The energy gap of MgB7 is approximately 1.9 eV. The energy gap in MgY2S4 amounts to 2.38 eV.